As measured, SO2 (Aea2) is found to have a highest zone-centre phonon of 1320 cm⁻¹.
As measured, NaTi(SiO3)2 (C2/c, powder, 295 K) is found to have a highest zone-centre phonon of 1040 cm⁻¹.